Laboratory data

- CaCO3 (Cc): unit cell (experimental) 12.37 Å³ per atom
- Bi4Se2S (R-3m, powder): unit cell (experimental) a = 4.224 Å, c = 39.94 Å
- Bi4Te2S (R-3m): unit cell (experimental) a = 4.33 Å, c = 40.75 Å
- ZnH12C3S2N2O6 (Pbcm, 296 K): unit cell (experimental) a = 8.633 Å, b = 7.692 Å, c = 16.507 Å, 10.54 Å³ per atom